LuFeO₃ possesses a band gap of about 2.06 eV.

The band gap of LuCu₂Si₂ is 0 eV, as it is metallic.

AgLu(MoO₄)₂ is known to have a band gap of 3.08 eV.

The band gap of LuCo₃B₂ is 0 eV, as it is metallic.